The accepted value for the band gap of Ca₅Bi₂(NH)₂ is about 0.94 eV.

Consider Mn₂As₄H₃₂S₁₆N₈, which has a band gap of about 2.31 eV.

The band gap of magnesium cobalt hydride (2.0 eV) is narrower than that of NaH₄C₃N₃O₄ (5.06 eV).

Going from C₂₄H₅₆BiI₉N₄ to BaTeH₂(OF₂)₂, the band gap rises from 1.58 eV to 5.9 eV.